## YCoB5O10 (P21/c)
Measured results
unit cell: 8.93 Å³ per atom

## Cs2KAgF6 (Fm-3m)
Measured results
unit cell: a = 9.175 Å, 19.31 Å³ per atom

## C11H8N2 (Cc, 150 K)
Measured results
unit cell: 9.74 Å³ per atom

## LiGaSi2O6 (C2/c)
Measured results
unit cell: 10.13 Å³ per atom

## LiMg18FeO20 (Fm-3m)
Measured results
unit cell: a = 4.209 Å

## TaC0.93 (Fm-3m)
Measured results
unit cell: a = 4.445 Å

## TaPt2 (Cmcm)
Measured results
unit cell: a = 8.403 Å, b = 4.785 Å, c = 4.744 Å, 15.90 Å³ per atom

## YTiO3 (Pnma, 293 K)
Measured results
unit cell: a = 5.689 Å, b = 7.609 Å, c = 5.335 Å, 11.55 Å³ per atom

## LaNi4.6Al0.4 (P6/mmm, hexagonal CaCu5-type, 300 K)
Measured results
unit cell: a = 5.043 Å, c = 4.028 Å

## CsSeCN (Pnma)
Measured results
unit cell: a = 8.119 Å, b = 6.339 Å, c = 8.481 Å

## FeS (P4/nmm, tetragonal anti-PbO type, 298 K)
Measured results
unit cell: a = 3.683 Å, c = 5.034 Å

## La2LiMoO6 (P21/c, powder, 299.7 K)
Measured results
unit cell: a = 5.594 Å, b = 5.692 Å

## AsS (P21/c, 293 K)
Measured results
unit cell: 24.95 Å³ per atom

## MgCr1.5Rh0.5O4 (Fd-3m, cubic spinel solid solution, 300 K)
Measured results
unit cell: a = 8.386 Å

## EuPdTl2 (Cmcm, powder, orthorhombic MgCuAl2 type)
Measured results
unit cell: a = 4.466 Å, b = 10.767 Å, c = 8.12 Å

## Os0.90Pt0.10 (P63/mmc)
Measured results
unit cell: a = 2.738 Å, c = 4.346 Å